The bandgap is 3.26 eV for SbO2, 0.9 eV for Rb4CuSb2Cl12, 1.82 eV for Ba2As1.25Sb0.75S5, 1.5 eV for Sn2SbS2I3, 0 eV for Nb5Sb4, 0 eV for RbV3Sb5, 1.0 eV for Li3Sb (hexagonal), 1.4 eV for Pb7Sb8S19, 2.44 eV for Tb4GaSbS9 and 4.05 eV for Mg(SbO3)2.